It takes 0.47 eV to lift an electron across the forbidden gap of NaSbTe2. Chromium monotelluride (CrTe) has no forbidden gap: it is a metal. Another example is GaTe0.6Se0.4, with a forbidden gap of 1.78 eV. AgTe exhibits a forbidden gap of 0.73 eV.